It takes approximately 3.6 eV to lift an electron across the band gap of Gd₂SeO₂.

CsHgGdSe₃ is a semiconductor with a band gap of about 2.54 eV.

With a band gap of around 5.87 eV, gadolinium aluminum garnet is an insulator.

For Gd₃Ga₃Al₂O₁₂, the band gap is 5.96 eV.

GdV₂BiO₈ and gadolinium titanate have band gaps of 2.6 and 3.5 eV, respectively.

For BaGdCuSe₃, E_g = 1.96 eV.

The band gap of Gd₂SnSe₅ (1.7 eV) is narrower than that of Gd₂SO₂ (4.6 eV).

The accepted value for the band gap of gadolinium fluorosulfide is around 2.53 eV.